| Crystal | Energy gap (eV) |
|---|---|
| HoNi0.92Sb | 0.15 |
| LaNiC₂ | 0 |
| HfNiSn | 0.49 |
| NiTa₂ | 0 |
| LaNi₉Si₄ | 0 |
| Sr2Ni0.4Zn0.6TeO6 | 3.86 |
| Ca₂NiOsO₆ | 0.33 |
| NiB | 0 |
| NiNb₂O₆ | 2.2 |
| U₆Ni | 0 |